Eg(Rb3Ti3P5O20) = 3.54 eV. The band gap of PuP is 0 eV, as it is metallic. KB3P2S10 is known to have a band gap of approximately 3.49 eV. Mo4P3 is a metal, with no band gap.